| Material | Forbidden gap (eV) |
|---|---|
| ZnS2 | 2.7 |
| ZnI2 | 4.75 |
| K2ZnTe2 | 3.0 |
| Zn0.1Cd0.9Te0.1S0.9 | 2.16 |
| LaZnAsO | 1.5 |
| ZnLu2S4 | 3.7 |
| ZnTa2O6 | 4.36 |
| ZnSnO3 | 3.5 |
| Ba2ZnCu2(SeO)2 | 2.22 |
| ZnP2 (P41212) | 2.21 |